Sodium bromide (NaBr) is an insulator. Its energy gap is around 7.5 eV.

For NaScTe2, the energy gap is 1.2 eV.

E_g(Na6CdS4) = 2.92 eV.

The energy gap of Cs2NaLu0.995Ce0.005Br6 is approximately 6.46 eV.

NaH4C3N3O4's energy gap is about 5.06 eV.

E_g(NaCu2O2) = 2.25 eV.

Na6Si3S8O is a wide-gap material whose energy gap is 3.57 eV.

Sodium vanadium trioxide (NaVO3) has a 3.1 eV energy gap.

The energy gap in sodium tantalate (NaTaO3) amounts to 4.0 eV.

NaV2O5's energy gap is about 0.9 eV.